K2NbCuS4 (Fddd) by measurement -> unit cell a = 5.585 Å, b = 13.132 Å, c = 23.126 Å, 26.50 Å³ per atom